Laboratory data

Co (P63/mmc, film): Approximate thickness above which a bare Co film on Ir(111) is magnetised in the plane; the easy axis is perpendicular in films of up to about 4 monolayers | lab-measured | value 6 monolayers